## Fe (Im-3m, polycrystal): Dilute-limit enthalpy of solution of Re in ferromagnetic bcc Fe, per Re atom (negative = exothermic), derived from the Re-Re pair energy in Mössbauer spectra of arc-melted alloys; uncertainty 0.13 eV
Experimental results
value: -0.22 eV/atom

## Cu (Fm-3m, 1350 K): Mixing enthalpy of disordered fcc Cu with 10 at.% Pd at 1350 K, per atom of alloy, relative to pure solid Cu and Pd (negative is exothermic)
Experimental results
value: -0.04358 eV/atom